Ta2AlC is a metallic conductor, and has no band gap.

The valence and conduction bands of CeFe2Al10 are separated by approximately 0.06 eV.

Er2Al3Si2 has no band gap: it is a metal.

The conduction band of SrSn0.8Al0.2O3 lies approximately 4.0 eV above its valence band.

The band gap of Zr2Al is 0 eV, as it is metallic.

The valence and conduction bands of VAl(TeO4)2 are separated by 2.9 eV.